Band gap
- Y3Si5N9O: 4.0 eV
- silver aluminum oxide: 2.95 eV
- tetravanadium heptoxide: 0.15 eV
- vanadium(IV) oxide: 0.65 eV
- iron(II) niobate (FeNb2O6): 2.08 eV
- Bi2O2(OH)(NO3): 3.24 eV
- SrMnGe2O6: 3.39 eV
- PbSbO2Br: 2.67 eV
- BaLa2ZnO5: 4.7 eV
- Na2Ta4O11: 4.3 eV